Some typical values of the band gap are 2.09 eV for Cs6Sn2Se4(PSe5)2, 1.41 eV for SnS0.34Se1.66, 2.47 eV for Na2In2GeSe6, 1.8 eV for MgSrSnSe4, 4.77 eV for K2Cd(SeO3)2 and 4.75 eV for Rb2Cd(SeO3)2.